Band gap
- BiLa: 0 eV
- LaIr2Si2: 0 eV
- La2O3: 6.0 eV
- LaS0.254Se0.746F: 2.28 eV
- LaNb3O9: 3.22 eV
- LaSbSe2O: 1.0 eV
- LaZn3P3: 0.4 eV
- LaSeF (P4/nmm): 2.2 eV
- LaMgNi4: 0 eV
- La3NbO7: 3.9 eV